KB₃P₂S₁₀ is a wide-gap material with a gap of around 3.49 eV. SnMo₆S₆Se₂ is metallic, so its gap is 0 eV.